For ScV0.3P0.7O4, the band gap is 3.94 eV.

Eg(MgGeP₂) = 2.0 eV.

LaRu₂P₂ is metallic, so its band gap is 0 eV.

Rb₃AuP₂Se₈ exhibits a band gap of 2.22 eV.